Energy gap
- Li2BaSiSe4: 2.47 eV
- Ba3LaNb3O12: 4.07 eV
- BaO: 4.0 eV
- BaSrZnWO6: 3.5 eV
- Ba0.6Sr0.4TiO3: 3.1 eV
- BaSe3: 1.6 eV
- Cu2BaSnSe4: 1.72 eV
- BaOs4Sb12: 0 eV
- Ba2ZnS3: 3.18 eV
- Ba4SiSb2Se11: 1.43 eV